Laboratory data

Experiments find that CeLi0.63Sn2 (Cmcm, 200 K) has a unit cell of a = 4.51 Å, b = 18.23 Å, c = 4.44 Å.